rubidium iodide (RbI)
Bandgap: 6.1 eV

Bi2Rb
Bandgap: 0 eV

RbV3Sb5
Bandgap: 0 eV

RbTaN2
Bandgap: 2.5 eV

rubidium
Bandgap: 0 eV

rubidium chloride (RbCl)
Bandgap: 8.29 eV

Rb4GeP4S12
Bandgap: 3.0 eV

RbPb2Cl2Br3
Bandgap: 3.62 eV

Rb3Sb2Br9
Bandgap: 2.48 eV

RbEuAsS3
Bandgap: 2.0 eV